[lab-measured] Dy3Mn3Ga2Si (P-62m): unit cell = a = 6.968 Å, c = 4.254 Å, 19.87 Å³ per atom